Te (P3221, film): Increase of the A1 Raman frequency (about 122 cm-1) of a Te flake per 1% of uniaxial (not biaxial) compressive strain along the in-plane c axis; a positive value is a blue shift. Strain along the in-plane a axis gave no measurable shift by measurement -> value 1.1 cm-1 per % strain